Laboratory data

SiO2 (P41212, in the basal plane) | experimental | electronic permittivity 2.211